Gap
- silver chromium diselenide: 0.5 eV
- Ga₂GeSnSe₆: 1.98 eV
- FeNb₄Se₈: 0 eV
- tungsten(IV) selenide: 1.2 eV
- CsCu₅Se₃: 1.4 eV
- Na₂MnGe₂Se₆: 1.93 eV